Zr0.2Ti0.8S3
Band gap: 1.19 eV

Na0.75Cu0.25In5S8
Band gap: 1.85 eV

La4Ge3S6O6
Band gap: 3.67 eV

ZnBaOS
Band gap: 3.9 eV

Cu2SrGeS4
Band gap: 2.8 eV

Rb6(PS5)(P2S10)
Band gap: 2.3 eV